Experimental results

AlNi (Pm-3m, (110) face): Relaxation of the top-layer Al rows at the clean (110) surface of a thick NiAl crystal, along the surface normal, relative to the bulk-terminated position; positive is outward, so Al moves toward the vacuum by 5.5% of the bulk layer spacing | measured | value 5.5 % of bulk (110) layer spacing